compound & method & unit cell \\
\hline
CsAgO (I4/m) & experiment & a = 10.25 Å, c = 6.17 Å, 27.0 Å³ per atom \\
CuS2 (Pa-3) & experiment & a = 5.79 Å, 16.2 Å³ per atom \\
In3Te3I (Pnma) & experiment & a = 11.64 Å, b = 4.3 Å, c = 19.97 Å, 35.7 Å³ per atom \\
Ca4Fe9O17 (C2, powder) & experiment & a = 10.44 Å, b = 6.02 Å, c = 11.37 Å \\
Na2In2GeSe6 (Cc, 293 K) & experiment & 28.3 Å³ per atom \\
CdH10C2N2Cl4 (P21/c, 298 K) & experiment & 12.1 Å³ per atom \\
Ti0.50Fe0.49V0.01 (Pm-3m, B2 (CsCl type)) & experiment & a = 2.98 Å \\
Ba2In13Ir4 (Cmc21, 293 K) & experiment & a = 4.49 Å, b = 29.05 Å, c = 13.69 Å, 23.5 Å³ per atom \\
AlBPbO4 (Pnma) & experiment & a = 6.92 Å, b = 5.71 Å, c = 8.02 Å, 11.3 Å³ per atom \\
RbUAgS3 (Cmcm, 153 K) & experiment & a = 4.08 Å, b = 14.47 Å, c = 10.46 Å, 25.8 Å³ per atom \\
Sr6Co5O15 (R32) & experiment & a = 9.54 Å, c = 12.61 Å, 12.7 Å³ per atom \\
LiMoO2 (R-3m, powder) & experiment & a = 2.87 Å, c = 15.47 Å \\
TbH2ClO2 (P21/m, 140 K) & experiment & 11.9 Å³ per atom \\
Fe5Co3Ni2 (Im-3m) & experiment & a = 2.85 Å \\
Gd2Co3Al9 (Cmcm, powder) & experiment & b = 7.5 Å \\
C9H6I5N2S4 (P-1, 200 K) & experiment & 19.2 Å³ per atom \\
AlN0.957O0.043 (P63mc) & experiment & a = 3.11 Å \\
TlLuSe2 (R-3m, powder) & experiment & a = 4.07 Å, c = 23.18 Å \\
PON9 (P21/c, 140 K) & experiment & 14.1 Å³ per atom \\
Co9NiO10 (Fm-3m) & experiment & a = 4.25 Å \\
NdP3O9 (C2221) & experiment & a = 8.53 Å, b = 11.17 Å, c = 7.28 Å, 13.4 Å³ per atom \\
Cs2CuCl2.8Br1.2 (I4/mmm) & experiment & a = 5.26 Å, c = 16.61 Å \\
ZrNi3 (P63/mmc) & experiment & a = 5.33 Å, c = 4.32 Å, 13.3 Å³ per atom \\
KMn2Zn3Si12O30 (P6cc) & experiment & a = 10.52 Å, c = 14.22 Å, 14.2 Å³ per atom \\